Laboratory data

Experiment gives Mg(GaO2)2 (Fd-3m, 295 K) a thermal conductivity of 14.44 W/(m K).

Experiment gives Cu0.01Bi2Se3 (R-3m, subtracted, 295 K) a thermal conductivity of 0.66 W/(m K).

Experiment gives Y2O3 (Ia-3, 295 K) a thermal conductivity of 13.6 W/(m K).

Experiment gives Ce3Cu3Sb4 (I-43d, subtracted, 300 K) a thermal conductivity of 1.6 W/(m K).

Experiment gives InGeTe3 (R-3, polycrystal, subtracted, 300 K) a thermal conductivity of 1.083 W/(m K).

Experiment gives KLaTi2O6 (Pm-3m, 300 K) a thermal conductivity of 2.37 W/(m K).

Experiments find that GaN (P63mc, 300 K) has a thermal conductivity of 195 W/(m K).

Experiment gives ZnCu2SnS4 (I-42m, 300 K) a thermal conductivity of 3 W/(m K).